Laboratory data

Experiments find that Ba2NaReO6 (Fm-3m) has a unit cell of a = 8.3 Å. Experiments find that K2Pb3C3O9F2 (P63/mmc, 293 K) has a unit cell of a = 5.3 Å, c = 23.23 Å, 14.9 Å³ per atom. Experiment gives Na9Sn4 (Cmcm) a unit cell of a = 5.42 Å, b = 9.39 Å, c = 29.62 Å, 29.0 Å³ per atom. Experiment gives Cs2CuCl2.6Br1.4 (I4/mmm) a unit cell of a = 5.27 Å, c = 16.66 Å.